CaC6 is a metal, with no band gap.

The accepted value for the band gap of Cu(NCS)2 is 1.3 eV.

The conduction band of C10H4N4S4 lies approximately 2.61 eV above its valence band.

Nb6C5 has no band gap: it is a metal.